Experimental results

[experimental] CaFe2O4 (Pnma, at 5 K, by inelastic neutron scattering, on a single crystal): magnon speed = 12 km/s